Consider CuSbPbS1.5Se1.5, which has a band gap of about 1.06 eV. Pb9As4S15 is a semiconductor with a band gap of approximately 1.6 eV. PbTaSe2 is a metallic conductor, and has no band gap. How wide is the band gap in PbTe0.55Se0.35S0.1? It's around 0.32 eV. Going from Pb2BO3Br to CsPb2Cl1.77Br3.23, the band gap rises from 3.33 eV to 3.91 eV.